Ag₅IO₆ and GeI₂ have gaps of 1.4 and 2.59 eV, respectively.

For CuTe₂I, E_g = 1.2 eV.

Consider Ga(IO₃)₃, which has a gap of 3.94 eV.

C₈H₂₂N₂OBi₂I₈ has a 1.91 eV gap.

What is the gap of BiSI? It is 1.63 eV.